C₂₆H₁₆
Band gap: 1.4 eV

Ni(HO)₂
Band gap: 3.5 eV